BiAgOS
Bandgap: 1.5 eV

lead bismuth niobate (PbBi2Nb2O9)
Bandgap: 2.88 eV